Li2BaSnS4 and BaYSi4N7 have bandgaps of 3.07 and 4.9 eV, respectively.

What is the bandgap of BaZn(SeO3)2? It is around 3.8 eV.

BaCuSeF is known to have a bandgap of approximately 3.0 eV.

For tetraboron carbide (B4C), $E_g$ = 2.09 eV.

Lutetium dodecaboride (LuB12) is a metal, with no bandgap.